| Crystal | Eg (eV) |
|---|---|
| Na₆CdS₄ | 2.92 |
| LaS0.813Se0.187F | 2.53 |
| AsSBr | 2.5 |
| Ba₃GeTeS₄ | 2.5 |
| NbPS | 0 |
| SrY₂S₄ | 3.1 |
| Ba₄Ge₃S₉Cl₂ | 2.91 |
| Li₂BaSnS₄ | 3.07 |
| Ag₂S (monoclinic) | 1.0 |
| LiLa₃SnS₇ | 2.4 |